Some typical values of the energy gap are 0 eV for LuH2, 0 eV for LuPd3, 0 eV for Ge10Lu5Rh4, 0 eV for Ir3Lu, 4.12 eV for Li4MgGe2S7 and 3.44 eV for Ca0.98Mg0.02TiO3.